ZnPS3
Band gap: 3.4 eV

ZrSnS3
Band gap: 1.16 eV

SnS0.1Se0.9
Band gap: 0.86 eV

CsAgTeS3
Band gap: 2.4 eV

Ba3In2O5Cu2S0.5Se1.5
Band gap: 1.44 eV

SnS1.2Se0.8
Band gap: 1.71 eV